The energy gap in caesium antimony chloride amounts to 3.0 eV. The energy gap of Cs4HgSe4HO0.5 is 1.7 eV. For CsInSnS4, the energy gap is approximately 2.92 eV. What is the energy gap of CsNdNb2O7? It is approximately 3.64 eV.